ZnGeGaN₃ has a 3.03 eV band gap. Take the band gap of Li0.9Zn0.1Ge1.9Ga0.1N3 to be 3.72 eV. It takes approximately 1.99 eV to lift an electron across the band gap of In0.4Ga1.6HgSe4. $E_g$(In0.99Ga0.01As) = 0.41 eV.